Na₂SrSiS₄ has a 3.87 eV band gap.

LaSi is a metal (E_g = 0 eV).

Another example is Cu2.06Zn1.02Ge0.57Si0.41Se4, with a band gap of around 1.54 eV.

The conduction band of Ba0.42Sr0.58Si2 lies 1.17 eV above its valence band.

Consider K₂Zn₃Se₄, which has a band gap of 3.0 eV.

For Ti₃Se₄, the band gap is zero.

Tl₆SeI₄ possesses a band gap of 1.86 eV.

With a band gap of about 4.05 eV, MgSe is a wide-gap material.

Cu₃PSe₄ has a wider band gap (1.35 eV) than GeS0.15Se0.85 (1.21 eV).